The band gap is 1.26 eV for La3LuSe6, 1.77 eV for GaSe0.32Te0.68, 0.34 eV for PbTe0.45Se0.35S0.2, 0.6 eV for AuSe, 1.82 eV for Zn0.11Cd0.89Se and 1.86 eV for Cu1.96Zn0.99Ge0.28Si0.74Se4.